Measured properties

## Y0.9Sc0.1PO4 (I41/amd, 295 K)
Experimental results
unit cell: a = 6.867 Å, c = 6.007 Å

## AgIn2Se3Br (Fd-3m)
Experimental results
unit cell: a = 11.346 Å

## CsEr6CI12 (R-3)
Experimental results
unit cell: a = 11.12 Å, c = 20.638 Å, 36.84 Å³ per atom

## Fe0.60Mg0.38Mn0.02CO3 (R-3c, calcite structure, 300 K)
Experimental results
unit cell: a = 4.672 Å, c = 15.252 Å

## Rb2ScSi4O10F (P21/m, 298 K)
Experimental results
unit cell: 14.59 Å³ per atom

## RbSO2F (P21/m)
Experimental results
unit cell: 19.46 Å³ per atom

## BaErCuS3 (Cmcm, 115 K)
Experimental results
unit cell: a = 3.987 Å

## CaSi2O5 (C2/c)
Experimental results
unit cell: b = 8.392 Å

## BiCr0.5Mn0.5O3 (C2/c, 295 K)
Experimental results
unit cell: a = 9.459 Å, b = 5.553 Å, c = 9.646 Å

## Dy2Ge2O7 (P41212)
Experimental results
unit cell: a = 6.827 Å

## BiP4HO12 (P-1)
Experimental results
unit cell: 12.54 Å³ per atom

## Na3Fe2SbO6 (C2/m, powder, 298 K)
Experimental results
unit cell: a = 5.373 Å, b = 9.298 Å, c = 5.709 Å